Laboratory data

When Y0.995Eu0.005OCl (P4/nmm, 300 K) is measured, the unit cell is c = 6.59 Å.